| Material | Bandgap (eV) |
|---|---|
| silver monochloride | 3.2 |
| BiAgOS | 1.5 |
| Li0.5Ag0.5GaSe2 | 2.2 |
| AgInGeSe4 | 1.58 |